Energy gap
- PbTe0.45Se0.35S0.2: 0.34 eV
- Ag2ZnGeS4: 2.5 eV